Take the bandgap of LaOI to be 4.82 eV. CrFeO3 exhibits a bandgap of 1.67 eV.